How wide is the band gap in mercuric bromide (HgBr2)? It's around 3.6 eV.

Hg3Bi2S2Cl8 is known to have a band gap of approximately 3.26 eV.

TlHgCl3 is a semiconductor with a band gap of 2.74 eV.

With a band gap of 2.1 eV, Hg3AsSe4Br is a semiconductor.

The valence and conduction bands of Hg3S2Cl2 are separated by 2.56 eV.

HgIn2Te4 has a 0.86 eV band gap.

For BaHgGeSe4, Eg = 2.49 eV.

SrHgSnS4 is characterized by a band gap of 2.72 eV.

The accepted value for the band gap of KHgSb is 0.2 eV.

Consider Hg5In2Te8, which has a band gap of around 0.7 eV.